NiCN2 (P63/mmc, 293 K) by measurement -> unit cell c = 9.272 Å